Ni3S2 is a metal (E_g = 0 eV). How wide is the band gap in Cu2MgSnS4? It's 1.6 eV.